Bandgap
- yttrium (Y): 0 eV
- Rh₃Si₅Y₂: 0 eV
- Ir₄Si₁₀Y₅: 0 eV
- Y₃Os₈B₆: 0 eV
- YVO₃: 1.7 eV
- La0.75Y0.25: 0 eV
- Ge₁₀Rh₄Y₅: 0 eV
- CuY: 0 eV
- YTaN₂O: 2.1 eV
- Ba₂YInSe₅: 2.31 eV